It takes about 1.74 eV to lift an electron across the band gap of CdSe. Na6ZnSe4 has a band gap of 3.0 eV. With a band gap of around 2.5 eV, GeSe2 is a semiconductor. HfSe2 is a semiconductor with a band gap of 1.13 eV. BaFe1.79Se3 is known to have a band gap of 0.3 eV. The valence and conduction bands of Sr0.25Pb1.75GeSe4 are separated by 1.45 eV.